The valence and conduction bands of K2SbF2Cl3 are separated by 4.01 eV.

KNb3O8 is characterized by a band gap of around 3.7 eV.

The valence and conduction bands of K2EuSiSe5 are separated by 2.0 eV.

For SrIr4In2Ge4, the band gap is 0.25 eV.

What is the band gap of LaIrAs? It has none, as it is a metal.

What is the band gap of IrAs2? It is 1.0 eV.